GeV4S8 (F-43m)
Band-gap energy: 0.3 eV

Li0.5Zn0.5Ge1.5Ga0.5N3
Band-gap energy: 3.27 eV

NaBa4Ge3S10Cl
Band-gap energy: 3.49 eV

CoGeTe
Band-gap energy: 0.6 eV

GeLaPt
Band-gap energy: 0 eV

Ge13Lu3Ru4
Band-gap energy: 0 eV